| Compound | Band gap (eV) |
|---|---|
| TaSSe | 0 |
| CuSSe | 0 |
| BaCu2Ge0.3Sn0.7Se4 | 1.57 |
| ZnAl2Se4 | 3.5 |